Laboratory data

compound, source, Curie-Weiss temperature [K]
"CoAl2O4 (Fd-3m, by SQUID magnetometry, on a powder)", lab-measured, -109
VCl2 (P-3m1), lab-measured, -437
"Tb3NiSi2 (Pnma, from a Curie–Weiss fit, on a polycrystal, for Tb)", lab-measured, 127
"EuGa4 (I4/mmm, in the basal plane, by magnetic susceptibility, on a single crystal)", lab-measured, 2.3
"Ca3FeRhO6 (R-3c, by magnetic susceptibility, on a polycrystal, for Fe)", lab-measured, -20
"UCoO4 (Imma, for Co)", lab-measured, -23
Mn3TeO6 (R-3), lab-measured, -120
"MnWO4 (P2/c, along a, from the magnetic susceptibility, on a single crystal)", lab-measured, -78
"MnO3V (Pnma, fitted between 120 and 200 K, from the magnetic susceptibility, on a polycrystal, for Mn)", lab-measured, -154
"TbTaO4 (C2/c, from the magnetic susceptibility, on a polycrystal)", lab-measured, -9.5
"LaCrSb3 (Pbcm, roughly, a mean over directions, from the magnetic susceptibility, on a single crystal)", lab-measured, 141
"EuZnGe (P63/mmc, in the basal plane, from the inverse magnetic susceptibility, on a single crystal)", lab-measured, 16
"CrOCl (Pmmn, from the magnetic susceptibility, on a single crystal)", lab-measured, 19
"CuAs2O4 (P42/mbc, from the magnetic susceptibility, on randomly oriented crystals)", lab-measured, 39
"MnCr2O4 (Fd-3m, in a hyperbolic fit for a ferrimagnet, from the magnetic susceptibility, on a polycrystal)", lab-measured, -462